Take the band gap of Ba2BiInS5 to be approximately 1.55 eV. Another example is Ga0.90In0.10Se, with a band gap of 1.92 eV. InTe and ZnIn2Te4 have band gaps of 0.22 and 1.4 eV, respectively. Another example is Ga0.6In0.4Sb, with a band gap of 0.4 eV. NaIn0.9Fe0.1O2 is characterized by a band gap of approximately 2.8 eV.